Measured properties

SbAsO3 (P21/c) | measured | unit cell 16.22 Å³ per atom
BaFe2As2 (I4/mmm, powder, tetragonal ThCr2Si2-type, 297 K) | measured | unit cell a = 3.962 Å, c = 13.017 Å
Cs3Bi2Br4.48Cl4.52 (P-3m1) | measured | unit cell a = 7.797 Å, c = 9.59 Å
NaUO3 (Pnma, powder) | measured | unit cell a = 5.905 Å, b = 8.278 Å, c = 5.774 Å
Hg2Rh (P4/mmm) | measured | unit cell a = 4.551 Å, c = 2.998 Å, 20.70 Å³ per atom
SiC (Cmc21, 292 K) | measured | unit cell a = 3.078 Å, b = 5.335 Å, c = 15.122 Å, 10.35 Å³ per atom
Ba2CaReO6 (Fm-3m) | measured | unit cell a = 8.371 Å, 14.66 Å³ per atom
KI (Pnma) | measured | unit cell a = 6.42 Å, b = 5.29 Å, c = 9.3 Å, 39.48 Å³ per atom
LiGaS2 (Pna21) | measured | unit cell a = 6.513 Å, b = 7.863 Å, c = 6.218 Å, 19.90 Å³ per atom
Ba0.872Ca0.983Sr0.147C2O6 (P321) | measured | unit cell a = 8.692 Å, c = 6.148 Å
CH (P21/c, 120 K) | measured | unit cell 8.37 Å³ per atom
Sr3Li2 (P42/mnm) | measured | unit cell a = 9.628 Å, c = 8.55 Å, 39.63 Å³ per atom
LiFePHO5 (P-1) | measured | unit cell 9.72 Å³ per atom
Hf2Pd2In (P42/mnm, polycrystal) | measured | unit cell a = 7.426 Å, c = 6.794 Å
C14H13Si (P-1, 296 K) | measured | unit cell 11.02 Å³ per atom
CrB (Cmcm, polycrystal) | measured | unit cell a = 2.967 Å, b = 7.853 Å, c = 2.927 Å